Reported measurements

formula	static permittivity (measured)
KN3 (I4/mcm, in the basal plane)	6.05
Ba2MgGe2O7 (P-421m, polycrystal)	7.76